Nb0.1Ti0.9
Bandgap: 0 eV

Sm2Ti2S2O5
Bandgap: 2.0 eV

titanium(IV) selenide
Bandgap: 0.08 eV

Ti0.9375V0.0625O2
Bandgap: 2.91 eV

titanium trialuminide (TiAl3)
Bandgap: 0 eV

Zr0.2Ti0.8S3
Bandgap: 1.19 eV

titanium diboride (TiB2)
Bandgap: 0 eV

La2TiZnO6
Bandgap: 3.9 eV

Pb0.67La0.22TiO3
Bandgap: 3.26 eV

Ti2Co
Bandgap: 0 eV